CsCdGdSe₃ (Eg = 2.6 eV) is a semiconductor.

What is the energy gap of Tl₂In₂SeS₃? It is approximately 2.19 eV.

LaSbSe₂O possesses an energy gap of 1.0 eV.

Take the energy gap of HfS0.8Se1.2 to be around 1.54 eV.

The energy gap in CuSeO₃ amounts to 3.9 eV.

HfS1.2Se0.8 is a semiconductor whose energy gap is 1.66 eV.